Measured properties

[lab-measured] VZn2IO7 (Pc, 293 K): unit cell = 12.99 Å³ per atom
[lab-measured] Zn0.939Al0.061O (P63mc, doped, hexagonal wurtzite): unit cell = a = 3.246 Å, c = 5.209 Å
[lab-measured] HfSnPt (F-43m): unit cell = a = 6.31 Å, 20.94 Å³ per atom
[lab-measured] Cs2VS5O (P21/c, 153 K): unit cell = 27.58 Å³ per atom
[lab-measured] Cd2GeAs4 (Pnma): unit cell = a = 7.182 Å, b = 7.42 Å, c = 12.671 Å, 24.12 Å³ per atom
[lab-measured] YMn0.9Cu0.1O3 (P63cm, doped, hexagonal, 300 K): unit cell = a = 6.159 Å, c = 11.388 Å
[lab-measured] Sm3Ge2Ru2 (Pbcm): unit cell = a = 5.62 Å, b = 7.808 Å, c = 13.567 Å, 21.26 Å³ per atom
[lab-measured] Ba(Si3N4)2 (Imm2, powder): unit cell = a = 7.932 Å, b = 9.344 Å, c = 4.836 Å
[lab-measured] La1.8Ba0.2NiO4 (I4/mmm): unit cell = a = 3.855 Å, c = 12.764 Å
[lab-measured] Ta3Bi4O14 (C2/c, 293 K): unit cell = 14.08 Å³ per atom
[lab-measured] K2ZnC4N4 (Fd-3m): unit cell = a = 12.54 Å, 22.41 Å³ per atom
[lab-measured] Rb2TeBr6 (Fm-3m, powder): unit cell = a = 10.774 Å
[lab-measured] AgIn2Se3I (Fd-3m): unit cell = a = 11.377 Å
[lab-measured] SnH8C4O2Cl2 (P21/c, 298 K): unit cell = 12.81 Å³ per atom
[lab-measured] Er5Rh2In4 (Pbam, polycrystal, 295 K): unit cell = c = 3.565 Å
[lab-measured] ErHO (F-43m, powder, 295 K): unit cell = a = 5.246 Å
[lab-measured] ReB2 (P63/mmc, powder, hexagonal ReB2): unit cell = a = 2.899 Å
[lab-measured] CsCHN4 (Pbca): unit cell = a = 7.341 Å, b = 9.61 Å, c = 12.199 Å
[lab-measured] C8H12O4 (P-1, 298 K): unit cell = a = 5.795 Å, b = 6.076 Å, c = 6.441 Å
[lab-measured] MnSi (P213): unit cell = a = 4.558 Å, 11.84 Å³ per atom
[lab-measured] Sr5Zr3F22 (P21212): unit cell = a = 7.655 Å, b = 10.313 Å, c = 10.255 Å, 13.49 Å³ per atom
[lab-measured] TiO2 (I41/amd, film, 293 K): unit cell = a = 3.783 Å, c = 9.483 Å
[lab-measured] Y2Ge2O7 (P43212): unit cell = a = 6.802 Å
[lab-measured] Sr2ScIrO6 (P21/c, powder, 4 K): unit cell = b = 5.623 Å
[lab-measured] Ba2HoPaO6 (Fm-3m, powder): unit cell = a = 8.73 Å
[lab-measured] Zn7Ag3 (P63/mmc, 303.15 K): unit cell = a = 2.825 Å, c = 4.471 Å
[lab-measured] C4H3 (P21/c, 293 K): unit cell = 10.05 Å³ per atom
[lab-measured] TmNiSn (Pnma, powder): unit cell = a = 7 Å, b = 4.414 Å, c = 7.621 Å
[lab-measured] LiNbO3 (R3c, 293 K): unit cell = a = 5.151 Å, c = 13.874 Å, 10.62 Å³ per atom
[lab-measured] K2Cr2O7 (C2/c): unit cell = a = 13.06 Å, b = 7.37 Å, c = 7.43 Å
[lab-measured] C5H3ClNTe (P21/c, 296 K): unit cell = 14.85 Å³ per atom
[lab-measured] NbRu (P4/mmm): unit cell = a = 3.053 Å, c = 3.408 Å, 15.88 Å³ per atom